Forbidden gap
- Mo6Se8: 0 eV
- Pr4Se3O4: 1.87 eV